| Compound | Energy gap (eV) |
|---|---|
| Ti0.993V0.007O2 | 3.18 |
| Na2Ta4O11 | 4.3 |
| Ag2BiO3 | 1.25 |
| ScCuCa0.05O2 | 3.93 |
| LaScO3 | 6.0 |
| NaBrO3 | 4.85 |